CaMgAsO4F (C2/c, at 589 nm, middle principal value) | experimental | refractive index 1.66
BaSO4 (Pnma, at 589 nm, least principal value) | experimental | refractive index 1.636
Ca3MgSi2O8 (P21/c, at 589 nm, least principal value) | experimental | refractive index 1.702
LiYF4 (I41/a, at 1020 nm, along c) | experimental | refractive index 1.4705
K2SeO4 (Pnma, at 589 nm, greatest principal value) | experimental | refractive index 1.545
MnS (Fm-3m, at 589.3 nm) | experimental | refractive index 2.78
Al0.618Ga0.382N (P63mc, film, at 1064 nm, along c) | experimental | refractive index 2.193
Mg(HO)2 (P-3m1, at 514.5 nm, in the basal plane) | experimental | refractive index 1.57